Cs₂ZnGe₃Te₈ exhibits a band gap of about 1.07 eV.

Cd0.277Hg0.723Te is characterized by a band gap of approximately 0.2 eV.

CsZnDyTe₃ exhibits a band gap of 2.12 eV.

Tl₂SnTe₅ has a band gap of 0.25 eV.